TmMo6Se8 is a metallic conductor, and has no band gap. Thulium chromite (TmCrO3) is a wide-gap material with a band gap of around 3.29 eV. The band gap of LaTmS3 is 1.6 eV. TmMo6S8 is metallic, so its band gap is 0 eV.